## GaTe4Mo4Se4 (F-43m)
Experimental results
unit cell: a = 10.62 Å, 23.03 Å³ per atom

## LiNi0.2Al0.3Co0.5O2 (R-3m)
Experimental results
unit cell: a = 2.822 Å, c = 14.14 Å

## Ag2INO3 (P212121)
Experimental results
unit cell: a = 7.435 Å, b = 7.776 Å, c = 17.134 Å, 17.69 Å³ per atom

## MnZnTe2 (F-43m)
Experimental results
unit cell: a = 6.215 Å

## YFeSi (P4/nmm, powder)
Experimental results
unit cell: c = 6.8 Å

## NiC2(SN)2 (C2/m)
Experimental results
unit cell: a = 10.476 Å, b = 3.628 Å, c = 6.165 Å

## Ni3B7BrO13 (Pca21)
Experimental results
unit cell: a = 8.522 Å, b = 8.513 Å, c = 12.041 Å, 9.10 Å³ per atom

## CuInS1.3Se0.7 (I-42d, nanostructure)
Experimental results
unit cell: a = 5.62 Å, c = 11.21 Å

## CaIn2As2 (P63/mmc, hexagonal EuIn2P2 type, 200 K)
Experimental results
unit cell: a = 4.148 Å, c = 17.726 Å

## Er2Si2O7 (P21/c, monoclinic D-type, P21/b setting, 300 K)
Experimental results
unit cell: a = 4.691 Å, b = 5.561 Å, c = 10.799 Å

## MnV (Im-3m)
Experimental results
unit cell: a = 2.929 Å

## LaAlGe (I41md, LaPtSi-type tetragonal, 250 K)
Experimental results
unit cell: a = 4.334 Å, c = 14.81 Å

## MoIr (Pmma)
Experimental results
unit cell: a = 4.429 Å, b = 2.752 Å, c = 4.804 Å, 14.64 Å³ per atom

## C11H4S3 (P-1, 298 K)
Experimental results
unit cell: 12.17 Å³ per atom

## Eu8CuNi2.5Si42.5 (Pbcn, powder, orthorhombic clathrate superstructure)
Experimental results
unit cell: a = 14.083 Å, b = 10.056 Å

## NiS (R3m)
Experimental results
unit cell: a = 9.607 Å, c = 3.143 Å, 13.96 Å³ per atom

## Li3NdBi2 (P-3m1, 200 K)
Experimental results
unit cell: a = 4.66 Å, c = 7.422 Å

## WSBr4 (P21/c)
Experimental results
unit cell: 29.21 Å³ per atom

## BaLi2P2O7 (C2/c)
Experimental results
unit cell: 12.45 Å³ per atom

## CaZn (Cmcm)
Experimental results
unit cell: a = 4.202 Å, b = 11.61 Å, c = 4.442 Å

## Na2SnTeO6 (P21/c)
Experimental results
unit cell: 11.35 Å³ per atom

## K2Zn3S4 (P2/c, powder, 300 K)
Experimental results
unit cell: a = 7.156 Å, b = 5.722 Å, c = 10.857 Å

## Na3AlP2 (Ibam)
Experimental results
unit cell: a = 6.764 Å, b = 13.176 Å

## NdFe4P12 (Im-3)
Experimental results
unit cell: a = 7.808 Å